CsSbS₆ is known to have a band gap of 2.25 eV.

The band gap in Cs₂InP₂S₇ amounts to 3.24 eV.

Cs3Bi2Br6.75Cl2.25 (Eg = 2.67 eV) is a semiconductor.

Cs is a metal, with no band gap.

CsTi0.5W1.5O6 is a wide-gap material. Its band gap is around 3.5 eV.

Cs₂PdBr₆ is characterized by a band gap of approximately 1.6 eV.

For Cs₂CdSn₃Se₈, Eg = 2.16 eV.

CsPbBr1.2Cl1.8 is characterized by a band gap of around 2.65 eV.

How wide is the band gap in Cs3Sb1.86Bi0.14Cl9? It's about 2.88 eV.

The valence and conduction bands of CsI are separated by 6.2 eV.